CdAlInS₄ has a forbidden gap of approximately 3.2 eV.

Cd3As1.32P0.68 (Eg = 0.23 eV) is a narrow-gap material.